The band gap of Al2NpPd5 is 0 eV, as it is metallic. For Np, the band gap is zero. NpNiSi2 is a metal (Eg = 0 eV). For NpRh2Sn, the band gap is zero. NiPS3 has a 1.6 eV band gap. With a band gap of 2.29 eV, Ni3V2O8 is a semiconductor.